formula, source, unit cell
"C14H10N2O4PtS4 (P-1, 173 K)", lab-measured, 11.67 Å³ per atom
Li7NbN4 (Pa-3), lab-measured, "a = 9.829 Å, 9.89 Å³ per atom"
Fe2.58Al0.25O4 (Fd-3m), lab-measured, a = 8.355 Å
"EuGa2Al2 (I4/mmm, 85 K)", lab-measured, "a = 4.334 Å, c = 10.957 Å"
Sc2MnS4 (Fd-3m), lab-measured, "a = 10.606 Å, 21.30 Å³ per atom"
Nd2Ti2O7 (P21), lab-measured, "a = 7.67 Å, b = 5.46 Å, c = 12.99 Å"
CaCu3Rh4O12 (Im-3), lab-measured, a = 7.393 Å
SrN2O6 (Pa-3), lab-measured, "a = 7.81 Å, 13.23 Å³ per atom"
"GdFe3B4O12 (R32, 297 K)", lab-measured, "a = 9.52 Å, c = 7.544 Å, 9.87 Å³ per atom"
"Er3Al5O12 (Ia-3d, 293 K)", lab-measured, "a = 11.993 Å, 10.78 Å³ per atom"
SnH8Cl4O4 (Cc), lab-measured, 13.79 Å³ per atom
"YMnNi4 (F-43m, polycrystal)", lab-measured, a = 6.972 Å